C₁₈H₁₀Cl₂O₂S₂ is known to have a band gap of 2.08 eV.

The band gap in Pb₂Pd(SeO₃)₂Cl₂ amounts to about 1.96 eV.

Zn₂NCl (E_g = 3.21 eV) is a wide-gap material.

The band gap in Ba₄Ge₃S₉Cl₂ amounts to approximately 2.91 eV.